Going from Cu(OH)Cl to C18H14N2O2S2, the band gap rises from 2.4 eV to 2.46 eV. For C24H66N6O3Bi3I17, E_g = 1.59 eV. EuH2 exhibits a band gap of 1.85 eV. Zn(OH)F is a wide-gap material. Its band gap is 3.6 eV. Another example is K2HC3N3O3, with a band gap of around 4.94 eV. KH3(SeO3)2 is a wide-gap material with a band gap of 4.88 eV. The valence and conduction bands of Ba1.724H2.447Cl are separated by approximately 3.1 eV. C16H24Br2Cl2CuN2 has a 2.09 eV band gap. The conduction band of Mg2Ge lies 0.54 eV above its valence band.